Table 5. Band gap of some solids
Material	Eg (eV)
CaSiN2 (orthorhombic)	4.16
Ca2Os2O7	0.24
CaHg5	0
Ca2Si	0.9
CaNbO2N	2.0
Ca3B6Rh8	0
CaHg	0
CaMgZnN2	2.45
CaGe3	0
Ca2V2O7	2.67